By experiment, one obtains for EuMnAsF (P4/nmm, 293 K) a unit cell of a = 4.123 Å, c = 9.085 Å, 19.30 Å³ per atom.
Measurements on C10H8CdClN3S (P-1, 293 K) yield a unit cell of 12.03 Å³ per atom.
By experiment, one obtains for U (Cmcm) a unit cell of a = 2.858 Å, b = 5.876 Å, c = 4.955 Å, 20.80 Å³ per atom.
By experiment, one obtains for EuSi6 (Cmcm, powder) a unit cell of a = 4.449 Å, b = 10.223 Å, c = 11.616 Å.
By experiment, one obtains for LuAl2 (Fd-3m, powder) a unit cell of a = 7.742 Å.
By experiment, one obtains for CuSe3I (R-3m) a unit cell of a = 14.079 Å, c = 14.187 Å, 27.06 Å³ per atom.
By experiment, one obtains for C12H8F2IN (P-1, 173 K) a unit cell of 11.66 Å³ per atom.
Measurements on PbF2 (Fm-3m) yield a unit cell of a = 5.939 Å.
By experiment, one obtains for CsMnP (P4/nmm) a unit cell of a = 4.28 Å, c = 8.737 Å, 26.67 Å³ per atom.
By experiment, one obtains for Cs2HgCl4 (P212121) a unit cell of a = 7.599 Å, b = 9.811 Å, c = 13.415 Å, 35.72 Å³ per atom.
By experiment, one obtains for FeSc2S4 (Fd-3m, powder, normal cubic spinel) a unit cell of a = 10.511 Å.
By experiment, one obtains for GdVO4 (I41/amd) a unit cell of a = 7.212 Å, c = 6.346 Å.
By experiment, one obtains for CsMnF4 (P4/n, 24.3 K) a unit cell of c = 6.307 Å.
By experiment, one obtains for H2C2N (Pna21, 280 K) a unit cell of a = 11.704 Å, b = 9.502 Å, c = 3.817 Å, 10.61 Å³ per atom.
Measurements on Fe0.42Ti2S4 (C2/m, 295 K) yield a unit cell of a = 12.924 Å, b = 3.423 Å, c = 5.948 Å.
By experiment, one obtains for NaYbCO3F2 (Pnma, 298 K) a unit cell of a = 6.243 Å, b = 6.892 Å, c = 9.127 Å, 12.27 Å³ per atom.
Measurements on ZnCu2SiS4 (Pmn21, 296 K) yield a unit cell of a = 7.437 Å, b = 6.4 Å, c = 6.139 Å, 18.26 Å³ per atom.
By experiment, one obtains for C6H9O2N3 (P212121, 295 K) a unit cell of a = 5.169 Å, b = 7.343 Å, c = 18.832 Å, 8.93 Å³ per atom.
By experiment, one obtains for YbF3 (Pnma, orthorhombic beta-YF3 type, Pnma setting, 293 K) a unit cell of a = 6.217 Å, b = 6.785 Å, c = 4.432 Å.
By experiment, one obtains for Sr0.45Ca0.55Co2Ge2 (I4/mmm) a unit cell of a = 4.031 Å, c = 10.447 Å.
By experiment, one obtains for CeAg0.8SO (P4/nmm, 298 K) a unit cell of a = 3.95 Å, c = 9.073 Å.
By experiment, one obtains for CdCr2O4 (Fd-3m, cubic spinel, 10 K) a unit cell of a = 8.589 Å.
Measurements on PdAsSe (P213) yield a unit cell of a = 6.092 Å.
By experiment, one obtains for CsEuSiS4 (P212121) a unit cell of a = 6.388 Å, b = 6.71 Å, c = 17.733 Å, 27.14 Å³ per atom.